The band-gap energy is 2.21 eV for GdFeO3 and 2.9 eV for Gd2InSbO7.